| Crystal | Band-gap energy (eV) |
|---|---|
| NpRh2Sn | 0 |
| PdSn2 | 0 |
| SrZnSnS4 | 2.83 |
| ZnCu1.6Ag0.4SnSe4 | 0.95 |
| Ba2SnSe3F2 | 2.49 |
| CeSn3 | 0 |